SrIn₂O₄'s band gap is approximately 3.6 eV. For Li₂SrSnS₄, the band gap is 3.1 eV. What is the band gap of Sr₂GeGa₂S₆O? It is 3.15 eV. SrIBr (E_g = 5.7 eV) is an insulator. How wide is the band gap in Pb0.4Ca0.3Sr0.3MoO4? It's 3.4 eV. With a band gap of around 3.8 eV, Sr2Ni0.6Zn0.4TeO6 is a wide-gap material. Sr₃Sc₂Ag₂Se₂O₅ has a 2.4 eV band gap. For Sr2Ti0.6Mn0.4O4, the band gap is 1.8 eV. BaSrTa₂(NO₂)₂ has a band gap of around 1.95 eV. SrSnO₃'s band gap is around 4.16 eV.